How wide is the bandgap in SmOCl? It's approximately 4.74 eV.

With a bandgap of 3.4 eV, NdHfO2N is a wide-gap material.

LuVO4 is a wide-gap material whose bandgap is around 3.8 eV.

The conduction band of Gd4O4Se3 lies about 1.46 eV above its valence band.

E_g(Ca6SiGeO2) = 0.84 eV.

For NaCu2O2, the bandgap is 2.25 eV.

BaLa2ZnO5 (E_g = 4.7 eV) is a wide-gap material.

KGd(WO4)2 has a bandgap of around 4.3 eV.

The bandgap in BiO2 amounts to about 2.0 eV.

For Cu2WO4, the bandgap is around 1.97 eV.